Reported measurements

| compound | unit cell, lab-measured |
|---|---|
| CsPbI3 (Pnma, 293 K) | a = 10.434 Å, b = 4.79 Å, c = 17.761 Å, 44.39 Å³ per atom |
| SrHfF6 (Cmme, 301 K) | a = 7.516 Å, b = 10.889 Å, c = 5.322 Å |
| NaTbS2 (R-3m, powder) | a = 3.994 Å, c = 19.919 Å |
| C4H2O2N3Cl (Pna21, 293 K) | a = 7.812 Å, b = 13.649 Å, c = 5.711 Å, 12.69 Å³ per atom |
| Li0.525Ag0.475GaSe2 (I-42d, 296 K) | a = 5.929 Å, c = 10.79 Å |
| U2Rh2Sn (P4/mbm) | a = 7.529 Å |
| La2Pd2Pb (P4/mbm) | a = 7.951 Å, c = 3.934 Å, 24.87 Å³ per atom |
| RbNb3VCl11 (Pnma, 293 K) | a = 12.771 Å, b = 6.811 Å, c = 17.183 Å, 23.35 Å³ per atom |
| Al2Si2H4O9 (Cc, 12 K) | 9.67 Å³ per atom |
| CoTePb2O6 (Fm-3m) | a = 8.005 Å, 12.82 Å³ per atom |
| Ni0.54Cu0.46 (Fm-3m, film) | a = 3.56 Å |
| SrH12Cl2O6 (P321) | a = 7.96 Å, c = 4.124 Å, 10.78 Å³ per atom |
| C10H9ClO3 (P-1, 173 K) | 10.16 Å³ per atom |
| LiCu2Ge (Fm-3m) | a = 5.892 Å, 12.78 Å³ per atom |
| KLi3Si12Sn2O30 (P6/mcc) | a = 10.002 Å, c = 14.263 Å, 12.87 Å³ per atom |
| Rb7NbAs4 (Pmn21) | a = 10.592 Å, b = 9.528 Å, c = 8.604 Å |
| TaGe2 (P6222) | a = 4.938 Å, c = 6.73 Å, 15.79 Å³ per atom |
| Ba2V2Te2O11 (P21/m, 293 K) | 16.18 Å³ per atom |
| CsAgCl2 (Cmcm) | a = 4.376 Å, b = 19.186 Å, c = 5.685 Å |
| TmAu (Cmcm) | a = 3.62 Å, b = 10.78 Å, c = 4.57 Å |
| Yb(IO3)3 (P21/c) | a = 8.666 Å, b = 5.99 Å |
| CuP2H7C2NO6 (P21/c) | 9.50 Å³ per atom |
| FeN4S4Cl3 (P21/c) | 21.67 Å³ per atom |
| Ba2B2AsH3F18 (P63/mmc, 200 K) | a = 6.871 Å, c = 17.327 Å |